By experiment, one obtains for Ca6GaN5 (P63/mcm) a unit cell of a = 6.277 Å, c = 12.198 Å. Measurements on CeNi4Ga (P6/mmm) yield a unit cell of c = 4.075 Å. Measurements on Be3Fe4Si3SO12 (P-43n) yield a unit cell of a = 8.203 Å, 12.00 Å³ per atom. By experiment, one obtains for BaLaTiFeO6 (Pm-3m, 295 K) a unit cell of a = 3.96 Å. By experiment, one obtains for Sr3Sn5 (Cmcm) a unit cell of a = 10.644 Å, b = 8.588 Å, c = 10.895 Å. Measurements on C16H18N2O9 (P1, 296 K) yield a unit cell of 9.63 Å³ per atom. Measurements on Cr1.85Ga0.15O3 (R-3c) yield a unit cell of a = 4.964 Å, c = 13.598 Å. Measurements on Si5H6C4N2Cl10 (Pbcn, 293 K) yield a unit cell of a = 12.904 Å, b = 13.186 Å, c = 12.688 Å, 19.99 Å³ per atom. By experiment, one obtains for GdAl2 (Fd-3m, powder) a unit cell of a = 7.9 Å. By experiment, one obtains for La2MnCoO6 (P21/c, powder, 295 K) a unit cell of b = 5.483 Å. By experiment, one obtains for Sr2ScO3FeP (P4/nmm, powder, tetragonal layered oxypnictide, 300 K) a unit cell of a = 4.015 Å, c = 15.551 Å. Measurements on ZnHg(SCN)4 (I-4) yield a unit cell of a = 11.091 Å.